BaHgSnSe₄
Band gap: 1.98 eV

Rb2SnBr5.5I0.5
Band gap: 2.29 eV